[experimental] Co2VGa (Fm-3m, powder, 298 K): formation enthalpy = -113.6 kJ/mol
[experimental] Pt3Sn (Pm-3m, 298 K): formation enthalpy = -200.8 kJ/mol
[experimental] P2O5 (R3c, from a thermodynamic assessment): formation enthalpy = -1505 kJ/mol
[experimental] ZnCr2O4 (Fd-3m, 298 K): formation enthalpy = -1550 kJ/mol
[experimental] MnO2 (P42/mnm, 298 K): formation enthalpy = -520 kJ/mol
[experimental] Sc5Pb3 (P63/mcm, give or take 0.03, by direct synthesis calorimetry): formation enthalpy = -490 kJ/mol
[experimental] NiAl2O4 (Fd-3m, 298 K): formation enthalpy = -1921 kJ/mol
[experimental] NaN3 (R-3m, 298.15 K): formation enthalpy = 21.71 kJ/mol
[experimental] K2UO4 (I4/mmm, 298.15 K): formation enthalpy = -1921 kJ/mol
[experimental] SiO2 (Cc, 298.15 K): formation enthalpy = -907.4 kJ/mol
[experimental] CuAl2O4 (Fd-3m, powder): formation enthalpy = -1824 kJ/mol
[experimental] CeAl (Cmcm, powder, 300 K): formation enthalpy = -92.01 kJ/mol
[experimental] CdTe (F-43m): formation enthalpy = -100 kJ/mol
[experimental] Li7Sn2 (Cmmm, powder, 298 K): formation enthalpy = -366.3 kJ/mol
[experimental] Sc5Si3 (P63/mcm): formation enthalpy = -719.1 kJ/mol
[experimental] YbOF (P21/c, powder, 298 K): formation enthalpy = -1172 kJ/mol
[experimental] RbClO3 (R3m, at 298 K, from a table of recommended values): formation enthalpy = -403 kJ/mol
[experimental] Sc5Sb3 (Pnma, powder, 298 K): formation enthalpy = -763.2 kJ/mol
[experimental] LiMoN2 (R3): formation enthalpy = -390 kJ/mol
[experimental] MoCl5 (C2/m, at 298.15 K): formation enthalpy = -527 kJ/mol
[experimental] Zn2TiO4 (Fd-3m, 298 K): formation enthalpy = -1650 kJ/mol
[experimental] V4O7 (P-1, powder, 298.15 K): formation enthalpy = -2692 kJ/mol
[experimental] LiCuO (I4/mmm, powder, 298 K): formation enthalpy = -391.1 kJ/mol
[experimental] NaClO3 (P213, at 298 K, from a table of selected values): formation enthalpy = -366 kJ/mol